## Bi2Te3 (R-3m, 280 K)
Experimental results
elastic constant C12: 21.8 GPa

## Ti0.706V0.294 (Im-3m, 298 K)
Experimental results
elastic constant C12: 99.49 GPa

## NiO (Fm-3m, 298 K)
Experimental results
elastic constant C12: 125 GPa

## MnSi (P213, cubic B20, 300 K)
Experimental results
elastic constant C12: 86.96 GPa

## NbN (Fm-3m, 295 K)
Experimental results
elastic constant C12: 134 GPa

## Fe84.59Ga15.4N0.01 (Im-3m)
Experimental results
elastic constant C12: 144.3 GPa

## Pu0.98Ga0.02 (Fm-3m)
Experimental results
elastic constant C12: 25.5 GPa

## SiO2 (P43212)
Experimental results
elastic constant C12: 3.8 GPa

## Fe0.2245Ni0.7755 (Fm-3m, 4 K)
Experimental results
elastic constant C12: 151.2 GPa

## MgCO3 (R-3c)
Experimental results
elastic constant C12: 76 GPa

## InP (F-43m)
Experimental results
elastic constant C12: 56 GPa

## NdScO3 (Pnma)
Experimental results
elastic constant C12: 130.3 GPa

## Mn2Fe3 (Fm-3m, 293 K)
Experimental results
elastic constant C12: 98 GPa

## Li2O (Fm-3m, 300 K)
Experimental results
elastic constant C12: 21.5 GPa

## Al0.8Co6.32W0.88 (Pm-3m, 5 K)
Experimental results
elastic constant C12: 172 GPa

## Y3Ga5O12 (Ia-3d)
Experimental results
elastic constant C12: 117.3 GPa

## Sn (Fd-3m)
Experimental results
elastic constant C12: 33 GPa

## Sr(NO3)2 (Pa-3, 298 K)
Experimental results
elastic constant C12: 29.46 GPa

## Lu3Al5O12 (Ia-3d)
Experimental results
elastic constant C12: 112 GPa

## Y3Fe5O12 (Ia-3d, 298 K)
Experimental results
elastic constant C12: 110.6 GPa

## Mo5Si3 (I4/mcm)
Experimental results
elastic constant C12: 174 GPa

## CdSe (P63mc)
Experimental results
elastic constant C12: 45.2 GPa

## Ga2O3 (C2/m)
Experimental results
elastic constant C12: 128 GPa

## GeO2 (P3121)
Experimental results
elastic constant C12: 22 GPa

## N2 (P63/mmc, 47.5 K)
Experimental results
elastic constant C12: 1.454 GPa

## TiB1.97 (P6/mmm)
Experimental results
elastic constant C12: 48.98 GPa

## CeB6 (Pm-3m)
Experimental results
elastic constant C12: 16 GPa

## FeS2 (Pa-3, 300 K)
Experimental results
elastic constant C12: 31 GPa

## NaNO3 (R-3c, by ultrasonic pulse echo, on a single crystal)
Experimental results
elastic constant C12: 21 GPa

## Fe0.99Mg0.01CO3 (R-3c)
Experimental results
elastic constant C12: 112 GPa

## MoNbV (Im-3m)
Experimental results
elastic constant C12: 162.2 GPa

## NaClO3 (P213, 77 K)
Experimental results
elastic constant C12: 21.6 GPa